The conduction band of Ag2BaSiS4 lies about 2.2 eV above its valence band.

Yb2AlSi2 is a metal, with no energy gap.

Tb2Al3Si2 is a metallic conductor, and has no energy gap.

CaSi2 has an energy gap of 0 eV. It is a metal.

How wide is the energy gap in Ru2Si3 (orthorhombic)? It's about 1.08 eV.

The valence and conduction bands of Cu6Si6O18 are separated by 3.52 eV.

For Nb5Si3, the energy gap is zero.

For Mn3Si, the energy gap is zero.

The energy gap of EuCo2Si2 is 0 eV, as it is metallic.

What is the energy gap of Pt2Si2Y? It has none, as it is a metal.